Laboratory data

compound & method & band gap [eV] \\
\hline
FeSi2 (Cmce, film, beta-FeSi2, optical absorbance, 300 K) & experiment & 0.8 \\
Sn0.98Fe0.02O2 (P42/mnm, room-temperature diffuse reflectance) & experiment & 3.6 \\